What is the forbidden gap of LaRh2As2? It has none, as it is a metal.

LaNi9Si4 is a metallic conductor, and has no forbidden gap.

LaNi has a forbidden gap of 0 eV. It is a metal.

The conduction band of lanthanum titanium trioxide lies approximately 0.2 eV above its valence band.

What is the forbidden gap of lanthanum trichloride? It is 7.0 eV.

For La4Sb3, the forbidden gap is zero.

LaRh2 is metallic, so its forbidden gap is 0 eV.

Consider La(OH)SO4, which has a forbidden gap of approximately 5.18 eV.

Another example is LaOCuSe, with a forbidden gap of approximately 2.8 eV.

For krypton (Kr), Eg = 11.61 eV.